For LaRhP, the energy gap is zero. The energy gap in KAgPSe₃ amounts to 2.39 eV. The energy gap of YRu₄P₁₂ is 0 eV, as it is metallic. The energy gap of Ti₂Te₂P is 0 eV, as it is metallic. What is the energy gap of La(FeP)₂? It has none, as it is a metal. For KSbP₂S₆, the energy gap is about 2.9 eV.